| Crystal | Bandgap (eV) |
|---|---|
| KC₈ | 0 |
| CeMo₂Si₂C | 0 |